Measured properties

| composition | value [1e-10 eV/Pa], measured |
|---|---|
| InBr (Cmcm, film): Hydrostatic pressure coefficient dE/dP of the exciton absorption peak of InBr, measured up to 0.35 GPa; negative means the peak moves to lower energy under compression (equal to -0.25 eV/GPa) | -2.5 |